Reported measurements

composition, source, bulk modulus [GPa]
"LaAgSb2 (P4/nmm, powder)", measured, 74
"Ir (Fm-3m, powder, fcc)", measured, 339
"MgFe2O4 (Fd-3m, powder, spinel, 300 K)", measured, 170.5
"Zr (P63/mmc, 298 K)", measured, 93.1
"YBO3 (C2/c, nanostructure, monoclinic pseudo-vaterite, 300 K)", measured, 163
"Fe2O3 (R-3c, corundum type, 300 K)", measured, 219
SrIrO3 (Pnma), measured, 187.1
AmO2 (Fm-3m), measured, 205
"Na2MgS2O12H8 (P21/c, by x-ray diffraction under pressure, on a single crystal)", measured, 36
"LiCoO2 (R-3m, powder, layered rhombohedral (O3), 300 K)", measured, 141
"MnTe2 (Pa-3, powder)", measured, 34.6
"AlN (P63mc, polycrystal)", measured, 200
"PbCO3 (Pnma, powder)", measured, 63
SiO2 (P3221), measured, 38.3
Xe (Fm-3m), measured, 3.64
"NaFe2As2 (I4/mmm, powder, ThCr2Si2-type tetragonal, 300 K)", measured, 22
Mn0.996Fe0.003Mg0.001CO3 (R-3c), measured, 107
"Cr2GeC (P63/mmc, powder)", measured, 169
"ZnV2O6 (C2/m, powder, monoclinic ambient phase, 300 K)", measured, 129
"Be4Si2O7(OH)2 (Cmc21, bertrandite)", measured, 72
"Ti (P63/mmc, 298 K)", measured, 101.3
"Au2S (Pn-3m, powder, cubic cuprite-type, 300 K)", measured, 16.4
"FeSi (P213, powder, B20, 300 K)", measured, 184.7
KMnF3 (Pm-3m), measured, 64.9